Band-gap energy
- Cs₄PbCl₆: 4.37 eV
- Pb2.8SBr1.8I1.9: 2.29 eV